CsAgPSe3 (P21/c, powder) by measurement -> highest zone-centre phonon 452 cm⁻¹
InNi2SbO6 (R3, 300 K) by measurement -> highest zone-centre phonon 702 cm⁻¹
Sb2O3 (Pccn, powder) by measurement -> highest zone-centre phonon 683.3 cm⁻¹
SrSO4 (Pnma, 295 K) by measurement -> highest zone-centre phonon 1190 cm⁻¹